La2Ni2In is a metal, with no energy gap. Dimagnesium nickel tetrahydride is known to have an energy gap of approximately 1.68 eV. Nickel chloride is a wide-gap material whose energy gap is approximately 4.7 eV. Consider tantalum nickel sulfide, which has an energy gap of around 0.27 eV. Lu2NiMnO6 is a semiconductor whose energy gap is 1.56 eV. E_g(NiMoO4 (C2/m)) = 2.2 eV. The conduction band of Ni2Mo3O8 lies around 1.7 eV above its valence band. What is the energy gap of nickel monoarsenide (NiAs)? It has none, as it is a metal. The energy gap of U3Ni3Sn4 is 0 eV, as it is metallic. EuNiGe3 is metallic, so its energy gap is 0 eV.